E_g(CeZn3P3) = 0.37 eV.

ZnCd3O4's gap is about 2.8 eV.

For ZnPS3, E_g = 3.4 eV.

ZnAs2 has a gap of 0.92 eV.